Consider manganese carbodiimide, which has an energy gap of 3.4 eV.

UB2C is metallic, so its energy gap is 0 eV.

What is the energy gap of C8Cs? It has none, as it is a metal.

The energy gap of Al5C3N is 2.2 eV.

Another example is boron carbide (B4C), with an energy gap of around 2.09 eV.

Ta2AlC is a metal, with no energy gap.